LaTa₃O₉ has a 3.87 eV bandgap.

NdZnAsO has a bandgap of 1.9 eV.

V₂O₃ is a semiconductor. Its bandgap is about 0.6 eV.

The bandgap in NaCu₂O₂ amounts to approximately 2.25 eV.

Sr₂CuO₃ and BaCrO₄ have bandgaps of 1.5 and 2.63 eV, respectively.